For Hf2Rh, the forbidden gap is zero.

Rh2P is metallic, so its forbidden gap is 0 eV.

CeRh2As2 is a metal, with no forbidden gap.

ScRh2 has a forbidden gap of 0 eV. It is a metal.

Re2Zr is a metal ($E_g$ = 0 eV).

NbReSi is metallic, so its forbidden gap is 0 eV.

For Al6Re, the forbidden gap is zero.

What is the forbidden gap of Re2B? It has none, as it is a metal.

With a forbidden gap of 1.7 eV, Re6S8Br2 is a semiconductor.

Re24Sc5 is a metal, with no forbidden gap.